Experimental results

FeCu4BiPbS6 (Pmc21) was studied experimentally, and its unit cell equals a = 3.87 Å, b = 10.88 Å, c = 12 Å, 19.5 Å³ per atom.
As measured, DyCuZnAs2 (P-3m1) is found to have a unit cell of a = 4.11 Å, c = 6.69 Å.
As measured, KCr3O8 (C2/m) is found to have a unit cell of 14.9 Å³ per atom.
Ag3Co2SbO6 (C2/m, powder, monoclinic honeycomb delafossite) was studied experimentally, and its unit cell equals a = 5.38 Å, b = 9.31 Å, c = 6.48 Å.
As measured, MoS2 (P63/mmc, powder) is found to have a unit cell of a = 3.16 Å.
Zr2Pd2In (P42/mnm, powder) was studied experimentally, and its unit cell equals a = 7.46 Å.
As measured, Ni0.83Mo0.17 (Fm-3m) is found to have a unit cell of a = 3.6 Å.
ZrIN (Pmmn) was studied experimentally, and its unit cell equals a = 4.11 Å, b = 3.72 Å, c = 9.43 Å.
BaFe1.92Ni0.08As2 (I4/mmm, doped, tetragonal 122 phase) was studied experimentally, and its unit cell equals a = 3.96 Å.
As measured, La4In21Pd10 (C2/m) is found to have a unit cell of 21.2 Å³ per atom.
As measured, Ba3ScInCu2S2O5 (I4/mmm) is found to have a unit cell of c = 27.32 Å.
As measured, IrTe2 (P-3m1, powder, 300 K) is found to have a unit cell of a = 3.93 Å, c = 5.4 Å.